Table 4. Band gap of some solids
Material	E_g (eV)
Li2Co(WO4)2	2.96
MgWO4	4.06
NaLa(WO4)2	4.07
Xe	9.3
Y6Si2.5S14	2.4
Rh2Y3	0
Y2S3	2.58
Y2FeC4	0
Y2Ni7	0
LiYF4	10.3